SmFe₄P₁₂ is a metal, with no energy gap. For Sm, the energy gap is zero. SmTaO₄ is known to have an energy gap of around 3.68 eV. The accepted value for the energy gap of Sm₂Te₃ is approximately 0.7 eV. ThSi₂ has an energy gap of 0 eV. It is a metal. NbRuSi has no energy gap: it is a metal. Si₄Al₂O₂N₆ is characterized by an energy gap of 6.2 eV. Another example is Na₆Si₃S₈O, with an energy gap of approximately 3.57 eV. The energy gap in Y₄Si₃S₁₂ amounts to 2.5 eV. Consider Mn₄Si₇, which has an energy gap of 0.6 eV.